Values from experiment

- Ta6Fe7 (R-3m): Néel temperature (antiferromagnetic order, approximate) of near-equiatomic mu-phase TaFe with no Nb (x = 0); it falls to roughly 280 K in mu-phase NbFe, where all Ta is replaced by Nb (x = 1): value (measured) 320 K
- Pt (Fm-3m): Curie temperature (ferromagnetic order) of chemically disordered fcc Pt with 25 at.% of the atoms replaced by Co: value (measured) 468 K